Take the band gap of LaMg6Ga6S16 to be 3.0 eV. It takes 2.75 eV to lift an electron across the band gap of Cd4SiS6. E_g(Ga2Sn2S5) = 2.14 eV. Calcium monosulfide (CaS) is a wide-gap material. Its band gap is 4.4 eV. For Bi2Te1.6S1.4, E_g = 0.2 eV. What is the band gap of CdAg2(PS3)2? It is 2.49 eV. PbSnS3 is a semiconductor with a band gap of 1.05 eV. Bismuth sulfide chloride exhibits a band gap of about 1.89 eV. CuIn5S8's band gap is 1.3 eV. Zirconium silicon sulfide (ZrSiS) is a metallic conductor, and has no band gap.